For SnS1.25Se0.75, the forbidden gap is 1.71 eV.

The forbidden gap of Ag₂SnSe₃ is around 0.81 eV.